{"formula": "SrGaCu2 (R-3m)", "source": "lab-measured", "unit cell": "a = 4.271 Å, c = 15.925 Å, 20.96 Å³ per atom"}
{"formula": "La4Ni3O10 (P21/c, powder, monoclinic trilayer Ruddlesden-Popper, P21/a setting, 300 K)", "source": "lab-measured", "unit cell": "a = 5.416 Å, b = 5.468 Å, c = 14.228 Å"}
{"formula": "SrIF (P4/nmm)", "source": "lab-measured", "unit cell": "a = 4.253 Å"}
{"formula": "HgH4C4(NBr)2 (P21/m)", "source": "lab-measured", "unit cell": "a = 3.941 Å, b = 13.478 Å, c = 7.466 Å"}
{"formula": "FeCoSn (P63/mmc, polycrystal, 295 K)", "source": "lab-measured", "unit cell": "a = 4.173 Å, c = 5.195 Å"}
{"formula": "H12C5SN2 (P21/c, 293 K)", "source": "lab-measured", "unit cell": "9.82 Å³ per atom"}
{"formula": "YbRh0.84Co1.16Si2 (I4/mmm)", "source": "lab-measured", "unit cell": "a = 3.934 Å, c = 9.764 Å"}
{"formula": "ScN (Fm-3m)", "source": "lab-measured", "unit cell": "a = 4.5 Å, 11.39 Å³ per atom"}